Some typical values of the bandgap are 3.6 eV for tricalcium tungstate (Ca3WO6), 2.75 eV for Bi2GaNbO7, 6.6 eV for YGG (Y3Ga5O12), 2.14 eV for lead tetroxide (Pb3O4), 3.8 eV for U3F12(H2O), 1.9 eV for LaTaO2N, 3.66 eV for Lu0.5Tm0.5VO4, 3.5 eV for CsZr0.5W1.5O6, 1.2 eV for gadolinium manganite and 2.53 eV for SiH0.8O0.1Cl0.1.